| Crystal | Band gap (eV) |
|---|---|
| BiCuSO | 1.07 |
| ScVO₄ | 3.49 |